Reported measurements

composition, source, value [fraction of the site]
"Sr5Sn3 (I4/mcm, 293 K): Site preference of Si replacing Sn in Sr5Sn3: refined fraction of the 8-fold dumbbell site occupied by Si in Sr5Si1.25Sn1.75, while the 4-fold isolated-anion site stays fully Sn", measured, 0.63